The valence and conduction bands of C10H8 are separated by around 5.0 eV.

LuH2 has a band gap of 0 eV. It is a metal.

It takes around 4.77 eV to lift an electron across the band gap of CsH3(SeO3)2.

It takes about 4.68 eV to lift an electron across the band gap of C3H7NO2S.